The band gap is 5.0 eV in Sm2O3, against 2.23 eV in Sm4GaSbS9.

The conduction band of SmNbO4 lies 4.95 eV above its valence band.

SmInO3 exhibits a band gap of 4.12 eV.

The accepted value for the band gap of SmTaO4 is around 3.68 eV.

Sm is a metallic conductor, and has no band gap.

It takes 2.47 eV to lift an electron across the band gap of CsCdSmSe3.

The band gap of SmFeO3 (2.06 eV) is narrower than that of SmHfO2N (2.85 eV).

Another example is KSmGeSe4, with a band gap of around 2.2 eV.